For lithium platinate (Li2PtO3), $E_g$ = 2.3 eV. Ba3Sc2Cu2Se2O5 has a 3.09 eV band gap. BiCuTeO and SrMnGe2O6 have band gaps of 0.4 and 3.39 eV, respectively. What is the band gap of samarium(III) oxide? It is 5.0 eV. Cu6Ge6O18 possesses a band gap of 3.47 eV.